Task: give the experimental result for MoS2 (P63/mmc, powder, 2H hexagonal).
Answer: unit cell c = 12.29 Å

Q: What unit cell has been measured for YbCdSn (P-62m, powder, hexagonal, 300 K)?
A: a = 7.594 Å, c = 4.679 Å.

Q: What unit cell has been measured for RuC4O4 (P21/c, 293 K)?
A: 15.85 Å³ per atom.

Q: What unit cell has been measured for GdPt2In (P63/mmc)?
A: a = 4.551 Å, c = 8.993 Å.

Task: give the experimental result for Ti2GeC (P63/mmc, powder).
Answer: unit cell a = 3.078 Å

Task: give the experimental result for SrNiGe2 (Cmcm).
Answer: unit cell a = 4.429 Å, b = 17.42 Å, c = 4.2 Å

Q: What unit cell has been measured for SbRh2 (Pnma)?
A: a = 5.736 Å, b = 4.181 Å, c = 7.949 Å, 15.89 Å³ per atom.

Task: give the experimental result for (NH4)2SO4 (Pna21, ferroelectric orthorhombic, Pna2_1 setting).
Answer: unit cell a = 7.857 Å, b = 10.581 Å, c = 5.953 Å

Task: give the experimental result for CeRuAsO (P4/nmm).
Answer: unit cell c = 8.38 Å

Q: What unit cell has been measured for Nd11Ni4In9 (Cmmm, polycrystal)?
A: a = 14.729 Å.

Q: What unit cell has been measured for C6H4O5N2 (Pna21, 20 K)?
A: a = 12.409 Å, b = 4.661 Å, c = 11.832 Å, 10.06 Å³ per atom.

Task: give the experimental result for Ti2MnZnO6 (R-3).
Answer: unit cell a = 5.106 Å, c = 14.099 Å

Q: What unit cell has been measured for Li2In2SiS6 (Cc, 296 K)?
A: a = 12.074 Å, b = 7.022 Å, c = 12.08 Å.

Q: What unit cell has been measured for MgBe2N2 (P-3m1)?
A: a = 2.955 Å, c = 5.088 Å, 7.70 Å³ per atom.

Task: give the experimental result for Gd2Be2GeO7 (P-421m, powder, 295 K).
Answer: unit cell c = 4.842 Å

Q: What unit cell has been measured for Fe2P (P-62m)?
A: a = 5.69 Å, c = 3.458 Å, 10.77 Å³ per atom.